Band-gap energy
- UPtGa: 0 eV
- Hg3Te2UCl6: 2.6 eV
- CoU6: 0 eV
- UIrGe: 0 eV
- UN: 0 eV
- UNi2Ga: 0 eV
- UIrGa: 0 eV
- UAsTe: 0 eV
- UCo2: 0 eV
- UGe2: 0 eV